The band gap of Pd2HfAl is 0 eV, as it is metallic.

With a band gap of 1.88 eV, BaHf0.331Zr0.669S3 is a semiconductor.